Values from experiment

formula, source, unit cell
"BaCo1.94Ir0.06As2 (I4/mmm, 295 K)", measured, "a = 3.956 Å, c = 12.643 Å"
"Zr2Co0.583Ni0.417 (I4/mcm, 303 K)", measured, "a = 6.415 Å, c = 5.384 Å"
"CdTeO3 (Pnma, 293 K)", measured, "a = 7.458 Å, b = 14.522 Å, c = 11.046 Å, 14.95 Å³ per atom"
"SmCoGa5 (P4/mmm, powder)", measured, "a = 4.242 Å, c = 6.856 Å"
"C14H10F2N3 (P21/m, 150 K)", measured, 10.27 Å³ per atom
"Ba0.79K0.21Fe2As2 (Fmmm, 1.7 K)", measured, "a = 5.575 Å, b = 5.546 Å, c = 13.075 Å"
"SnSb4Te7 (P-3m1, powder)", measured, "a = 4.295 Å, c = 23.973 Å"
"Bi0.9Sb0.1 (R-3m, 295 K)", measured, "a = 4.512 Å, c = 11.77 Å"
U2Ni2In (P4/mbm), measured, a = 7.374 Å
CeSbTe (P4/nmm), measured, a = 4.37 Å
"CsGaSe2 (C2/c, powder, 293 K)", measured, a = 11.048 Å
SnS2 (P-3m1), measured, c = 5.86 Å
"FePO4 (P21/c, powder)", measured, b = 7.48 Å
EuB4O7 (Pmn21), measured, "a = 10.731 Å, b = 4.435 Å, c = 4.24 Å, 8.41 Å³ per atom"
PbF2 (Pnma), measured, "a = 6.427 Å, b = 3.891 Å, c = 7.636 Å, 15.91 Å³ per atom"
"KMoOPO4Cl (C2/m, monoclinic low-temperature, 90 K)", measured, "a = 9.016 Å, b = 9.021 Å, c = 7.247 Å"
"YbSn3 (Pm-3m, AuCu3-type simple cubic)", measured, a = 4.68 Å
"K2Na2Gd4Nb2O13 (C2/c, 294 K)", measured, 14.74 Å³ per atom
Pb2SO5 (C2/m), measured, 15.61 Å³ per atom
La2Ni2Zn (Immm), measured, "a = 4.381 Å, b = 5.459 Å, c = 8.605 Å"
Ti0.77Zr0.272Al0.958 (P4/mmm), measured, c = 4.119 Å
"Ti0.88Hf0.12Ni1.06Sn (F-43m, half-Heusler cubic)", measured, a = 5.955 Å
CoI2 (P-3m1), measured, c = 6.65 Å
Gd2Be2GeO7 (P-421m), measured, "a = 7.48 Å, c = 4.842 Å, 11.29 Å³ per atom"
Cu3.04Sb0.96 (Pmmn), measured, c = 4.768 Å
"Ag2HgI4 (I-4, powder, 298 K)", measured, "a = 6.319 Å, c = 12.606 Å"
"C13H17Cl2N5O2Pt (P-1, 301 K)", measured, "a = 6.848 Å, b = 11.736 Å, c = 12.384 Å"
YC2 (I4/mmm), measured, "a = 3.661 Å, c = 6.173 Å"
Mn3O4 (I41/amd), measured, "a = 5.759 Å, c = 9.46 Å, 11.21 Å³ per atom"
"ZrNi5 (F-43m, powder)", measured, a = 6.708 Å
"SrCd2H16Br6O8 (P21212, 293 K)", measured, "a = 4.083 Å, b = 25.247 Å, c = 8.764 Å, 13.69 Å³ per atom"
SrN (C2/m), measured, "a = 13.46 Å, b = 3.81 Å, c = 6.723 Å"